K3WO3F3 has a wider energy gap (4.3 eV) than BaCuTeF (2.3 eV). Lanthanum(III) fluoride is known to have an energy gap of approximately 9.7 eV. The energy gap of Ba5(BO3)3F is approximately 5.3 eV.